Trinickel tetraselenide is a metal, with no bandgap.

The conduction band of Zn5CdSe6 lies 2.43 eV above its valence band.

For LaS0.513Se0.487F, Eg = 2.35 eV.

What is the bandgap of niobium triselenide (NbSe3)? It has none, as it is a metal.

Ba2As2Se5 exhibits a bandgap of 1.45 eV.

The accepted value for the bandgap of HfS0.51Se1.49 is approximately 1.35 eV.